Hg3AsSe4Br
Band gap: 2.1 eV

Hg2Na
Band gap: 0 eV

Cd4HgTe5
Band gap: 1.05 eV

Hg3Te2UCl6
Band gap: 2.6 eV

mercury gallium sulfide
Band gap: 2.84 eV

Cd0.245Hg0.755Te
Band gap: 0.14 eV